Eg(KZrCuSe3) = 0.9 eV. Another example is Pr4Se3O4, with a band gap of 1.87 eV. For Tl2HgGeSe4, Eg = 1.28 eV. La3Se4Cl has a 1.75 eV band gap. The band gap of NbSe3 is 0 eV, as it is metallic. Gd2SeO2 has a band gap of 3.6 eV. In2Mo15Se19 is metallic, so its band gap is 0 eV. For Tb4Ti(SeO)4, Eg = 0.33 eV. In2Se3 (R3m) is a semiconductor with a band gap of 1.35 eV. Eg(K0.8Fe1.6Se2) = 0.5 eV.